Reported measurements

| compound | unit cell, experimental |
|---|---|
| Na3FePCO7 (P21/m, powder) | a = 8.95 Å, b = 6.61 Å, c = 5.16 Å |
| CrCoC12NO8F2 (P-1, 193 K) | 15.18 Å³ per atom |
| YbRh1.912Ni0.088Si2 (I4/mmm, doped, tetragonal) | a = 4.006 Å, c = 9.849 Å |
| Cs2TeS2 (Cmc21) | a = 7.834 Å, b = 11.267 Å, c = 8.23 Å |
| H8C5N2O2 (Pnma, 150 K) | a = 6.325 Å, b = 6.322 Å, c = 15.597 Å, 9.17 Å³ per atom |
| C6H4O5N2 (P212121) | a = 5.168 Å, b = 6.106 Å, c = 23.24 Å, 10.78 Å³ per atom |
| MnHg(SCN)4 (I-4) | a = 11.324 Å |
| SrAu5 (P6/mmm) | a = 5.627 Å, c = 4.616 Å |